The band gap is 0 eV for CeRhSi₂ and 2.6 eV for Tl₂SiS₃.